IrCr3
Band gap: 0 eV

MnCr2O4
Band gap: 2.5 eV

FeCr2O4
Band gap: 2.5 eV

CrSi
Band gap: 0 eV